Reported measurements

formula & method & formation enthalpy [kJ/mol] \\
\hline
C6Cl6 (P21/c, 298 K) & experiment & -128 \\